Consider Ba1.812H2.618Br, which has a band gap of 3.1 eV. Zn₂BHO₄ is an insulator. Its band gap is 5.33 eV. The band gap in Si₆O₃H₆ amounts to 2.6 eV. Another example is CH₆BF₄N₃, with a band gap of 6.42 eV.